| Crystal | Eg (eV) |
|---|---|
| SnB2O3F2 | 5.1 |
| Bi2OS2 | 0.99 |